UPt₄Ge₁₂ has no band gap: it is a metal.

What is the band gap of UAlRh? It has none, as it is a metal.

For Pd₂SnU₂, the band gap is zero.

UPt has no band gap: it is a metal.

The band gap of USb₂ is 0 eV, as it is metallic.

UMn₂ is a metal, with no band gap.